TeO3 has a 3.25 eV band gap.

With a band gap of 5.41 eV, DyOBr is an insulator.

LiLu(MoO4)2 is characterized by a band gap of 3.58 eV.

The accepted value for the band gap of VAl(TeO4)2 is 2.9 eV.

ScNb(PbO3)2 has a 3.2 eV band gap.

It takes 1.4 eV to lift an electron across the band gap of TbMn2O5.